Na2CaV4O12
Forbidden gap: 2.92 eV

TmVO4
Forbidden gap: 3.7 eV

KV3O8
Forbidden gap: 1.91 eV

Lu0.5Er0.5VO4
Forbidden gap: 3.68 eV